Mg2Ge0.6Si0.4 is a semiconductor with a gap of approximately 0.75 eV.

The gap is 2.5 eV in MnGeN2, against 1.15 eV in ZnGeAs2.

The gap of Hg2GeSe4 (1.17 eV) is narrower than that of GeS2 (3.4 eV).

How wide is the gap in Pb2Ge(SeO3)4? It's 4.1 eV.